Measured properties

formula, source, melting point [K]
FeAs2 (Pnnm), lab-measured, 1293
Mg2GeO4 (Pnma), lab-measured, 2128
C3H5N3O4 (Cc), lab-measured, 365
Li7Sn2 (Cmmm), lab-measured, 1050
CrSi2 (P6422), lab-measured, 1712
"La(BO2)3 (C2/c, powder)", lab-measured, 1416
ICl (P21/c), lab-measured, 300
RbOH (Fm-3m), lab-measured, 655
CaZn2 (Imma), lab-measured, 977
KF (Fm-3m), lab-measured, 1130
AgGaTe2 (I-42d), lab-measured, 999
K3NdI6 (Fm-3m), lab-measured, 805
Au (Fm-3m), lab-measured, 1337
Sb2Se3 (Pnma), lab-measured, 884
CrCl2 (Pnnm), lab-measured, 1093
SmScO3 (Pnma), lab-measured, 2440